CsInSnS4 is a semiconductor. Its band gap is 2.92 eV. The accepted value for the band gap of Pb2P2S6 is 2.57 eV. Li2Mg2Ge2S6 is a wide-gap material whose band gap is about 3.18 eV. Sm2Ti2S2O5 is characterized by a band gap of 2.0 eV. E_g(Cs2InP2S7) = 3.24 eV. Li2CoSn3S8 (E_g = 1.36 eV) is a semiconductor. Tl3TaS4 has a band gap of 2.6 eV. MnGa2S4 has a band gap of approximately 3.47 eV. E_g(Cu3Cd2In3S8) = 1.43 eV. The band gap of RhAsS is 1.2 eV.